What is the bandgap of BaRu2As2? It has none, as it is a metal.

It takes about 3.34 eV to lift an electron across the bandgap of Ba1.25Sr0.75ZnWO6.